With a band gap of about 0.64 eV, hexaindium heptasulfide (In₆S₇) is a semiconductor.

The valence and conduction bands of LISe (LiInSe₂) are separated by 2.86 eV.

Hg₃In₂Te₆ is a semiconductor. Its band gap is 0.72 eV.

CsInSe₂ exhibits a band gap of 2.81 eV.

The band gap of Ga0.917In0.083As0.079Sb0.921 (0.62 eV) is narrower than that of Hg₇InS₆Cl₅ (2.54 eV).

Consider EuIr₄In₂Ge₄, which has a band gap of around 0.26 eV.

Lithium indium oxide is a wide-gap material whose band gap is approximately 4.0 eV.

It takes approximately 1.26 eV to lift an electron across the band gap of CuInGeSe₄.

For HgIn₂Te₄, $E_g$ = 0.86 eV.